The gap is 1.4 eV for CuAgZnSnS4 and 1.5 eV for Ti(SnO2)2.